According to lab measurements, TlSbS2 (P-1) has a unit cell of 26.66 Å³ per atom.
According to lab measurements, HoMo6S8 (R-3) has a unit cell of a = 9.067 Å, c = 11.293 Å, 17.87 Å³ per atom.
In the laboratory, Na4SnO4 (P-1, 293 K) shows a unit cell of 15.05 Å³ per atom.
According to lab measurements, H2C2O (P21/c, 100 K) has a unit cell of 9.04 Å³ per atom.
According to lab measurements, Er3CoGaS7 (P63, powder) has a unit cell of c = 6.065 Å.
According to lab measurements, NdCl3O12 (P63/m) has a unit cell of a = 9.341 Å, c = 5.835 Å, 13.78 Å³ per atom.
In the laboratory, Zr0.9048Sc0.0952O1.9524 (P42/nmc, nanostructure) shows a unit cell of c = 5.122 Å.
In the laboratory, CuH4C4N2Cl2 (C2/m, 295 K) shows a unit cell of 11.75 Å³ per atom.
In the laboratory, La2Zn5Sn (Cmcm, 200 K) shows a unit cell of a = 4.551 Å, b = 16.753 Å, c = 9.134 Å, 21.76 Å³ per atom.
In the laboratory, Sn2Rh (I4/mcm) shows a unit cell of a = 6.398 Å, c = 5.643 Å, 19.25 Å³ per atom.
In the laboratory, Mo0.942Re0.058 (Im-3m) shows a unit cell of a = 3.144 Å.
In the laboratory, C40H54BiCl7N4O5 (P1, 293 K) shows a unit cell of 10.15 Å³ per atom.
In the laboratory, GdFe3 (R-3m) shows a unit cell of a = 5.148 Å, c = 24.62 Å, 15.70 Å³ per atom.
According to lab measurements, Tb2CuH4S2O12 (P21/c, 293 K) has a unit cell of 10.72 Å³ per atom.
According to lab measurements, Lu (P63/mmc) has a unit cell of c = 5.551 Å.
In the laboratory, Ba3BPO7 (P63mc) shows a unit cell of a = 5.49 Å, c = 14.755 Å.
According to lab measurements, AgSnTe2 (Fm-3m, 295 K) has a unit cell of a = 6.083 Å.
According to lab measurements, LaNi4.25Al0.75 (P6/mmm) has a unit cell of a = 5.053 Å, c = 4.052 Å.
According to lab measurements, Ag0.35Pd0.65 (Fm-3m, 121 nm) has a unit cell of a = 3.961 Å.
According to lab measurements, Li4ZrGe2 (R-3m) has a unit cell of a = 4.778 Å, c = 18.401 Å, 17.32 Å³ per atom.
According to lab measurements, RbPS3 (Immm, 223 K) has a unit cell of c = 9.259 Å.
According to lab measurements, Sr3Ge2As4 (P21/c) has a unit cell of 27.21 Å³ per atom.
According to lab measurements, Ba3CaNb2O9 (P-3m1, powder) has a unit cell of a = 5.915 Å, c = 7.263 Å.
According to lab measurements, FeCo (Im-3m) has a unit cell of a = 2.855 Å.
According to lab measurements, Zn0.4Cd0.6Te (F-43m) has a unit cell of a = 6.326 Å.
In the laboratory, C6H9BrN2S2 (C2/c, 291 K) shows a unit cell of a = 21.244 Å, b = 7.807 Å, c = 11.406 Å.
In the laboratory, C6H7O3F (P21, 150 K) shows a unit cell of 8.79 Å³ per atom.
According to lab measurements, TeC6N2F4 (P-1, 173 K) has a unit cell of 13.82 Å³ per atom.
In the laboratory, Na2V3O7 (P31c) shows a unit cell of a = 10.886 Å, c = 9.538 Å, 13.60 Å³ per atom.
In the laboratory, Fe2AlB2 (Cmmm, powder) shows a unit cell of a = 2.923 Å, b = 11.027 Å, c = 2.865 Å.
According to lab measurements, K5Te3 (I4/m) has a unit cell of a = 13.742 Å, c = 6.364 Å, 37.56 Å³ per atom.
In the laboratory, EuCu2As2 (I4/mmm, powder, ThCr2Si2-type tetragonal) shows a unit cell of a = 4.26 Å, c = 10.203 Å.